What is the band gap of PtSn4? It has none, as it is a metal.

For Tl4Sn5S12, E_g = 1.51 eV.